The band gap is 1.54 eV for HfS0.8Se1.2 and 1.77 eV for GaSe0.32Te0.68.